Energy gap
- Ga0.2In1.8Se3: 1.98 eV
- LiInO2: 4.0 eV
- Pt3In2: 0 eV
- Li2In2SiS6: 3.61 eV
- AgInTe2: 0.96 eV
- Tl2InGaTe4: 0.88 eV